The band gap is 0 eV for SrPd₂Sb₂, 0.88 eV for RbSb, 1.28 eV for SbTeI, 0 eV for Cu₂Sb, 1.6 eV for Pb₃Sb₈S₁₅, 0.24 eV for Mg3Sb1.1Bi0.9, 1.6 eV for Sn2SbS1.8Se0.2I3, 2.41 eV for Gd₄GaSbS₉, 0.82 eV for NaSb and 1.67 eV for KSbS₂.